Band gap
- chromium monoantimonide (CrSb): 0 eV
- Bi1.5Sb0.5YO4Cl: 2.1 eV
- Sb0.4Bi0.6SeI: 1.34 eV
- BiSnSbO6: 2.83 eV
- K2SbF2Cl3: 4.01 eV
- uranium antimonide (USb): 0 eV
- PbBi0.4Sb1.6Te4: 0.16 eV
- calcium diantimonide (CaSb2): 0 eV
- TiIrSb: 2.4 eV
- Ge8Sb2Te11: 0.58 eV